Experimental results

Ge3Pb5O11 (P3, 298 K) by measurement -> elastic constant C12 26 GPa
Ni2MnGa (Fm-3m) by measurement -> elastic constant C12 143 GPa
Re (P63/mmc) by measurement -> elastic constant C12 273 GPa
Fe85.38Ga14.6B0.02 (Im-3m) by measurement -> elastic constant C12 140 GPa
TiB2 (P6/mmm, 300 K) by measurement -> elastic constant C12 56 GPa
FeSi (P213, 292.8 K) by measurement -> elastic constant C12 113 GPa
Tb (P63/mmc, 295 K) by measurement -> elastic constant C12 25 GPa
AgBr (Fm-3m, 195 K) by measurement -> elastic constant C12 34 GPa
AlPO4 (P3221) by measurement -> elastic constant C12 9 GPa
Nb (Im-3m, 77 K) by measurement -> elastic constant C12 129 GPa
Al2O3 (R-3c, 300 K) by measurement -> elastic constant C12 164 GPa
CeRu2Si2 (I4/mmm, tetragonal ThCr2Si2-type, 300 K) by measurement -> elastic constant C12 67 GPa